With a band gap of 1.25 eV, indium monoselenide is a semiconductor.

The band gap of AgIn5Te8 (alloy) (0.99 eV) is narrower than that of yttrium indium oxide (YInO3) (3.8 eV).

The valence and conduction bands of Ba2BiInS5 are separated by approximately 1.55 eV.